Band gap
- LaRhO3: 1.6 eV
- Yb2O3: 4.9 eV
- Sb4Br2O5: 3.4 eV
- Bi2Zr2O7: 2.27 eV
- Pr2O3: 3.8 eV
- Na2SnO3: 4.2 eV